| Crystal | $E_g$ (eV) |
|---|---|
| Al0.4Ga0.6Sb | 1.16 |
| Ga0.2In0.8Sb | 0.23 |
| Ga0.8In1.2Se3 | 2.19 |
| HgGa2S4 | 2.84 |
| Ga1.2In0.8O3 | 3.82 |
| BiGaTeO6 | 3.49 |